formula, source, unit cell
AgGa0.665In0.335Se2 (I-42d), measured, "a = 6.014 Å, c = 11.124 Å"
NdTaO4 (C2/c), measured, 13.06 Å³ per atom
Hg3N2O8 (Pbca), measured, "a = 6.988 Å, b = 13.569 Å, c = 15.431 Å, 14.07 Å³ per atom"
"TiC0.2N0.8 (Fm-3m, 298 K)", measured, a = 4.261 Å
U0.75Lu0.25O2 (Fm-3m), measured, a = 5.39 Å
ErAs (Fm-3m), measured, "a = 5.732 Å, 23.54 Å³ per atom"
"AlHO2 (Pmn21, 295 K)", measured, c = 4.709 Å
"C8H10CdK2N2 (C2/c, 170 K)", measured, 14.43 Å³ per atom